The conduction band of sodium vanadium trioxide lies 3.1 eV above its valence band. Lanthanum dititanate (Eg = 3.8 eV) is a wide-gap material. Ytterbium oxide (Eg = 4.9 eV) is a wide-gap material. The valence and conduction bands of LaOBiS2 are separated by about 1.0 eV.